The band gap is 1.32 eV for Co0.6Zn0.4Fe2O4 and 3.26 eV for Zn0.95Mg0.05O.